Band gap
- Hg₂Nb₂O₇: 1.8 eV
- Nb₃Ge: 0 eV
- NbSi₂: 0 eV
- Nb₆Sn₅: 0 eV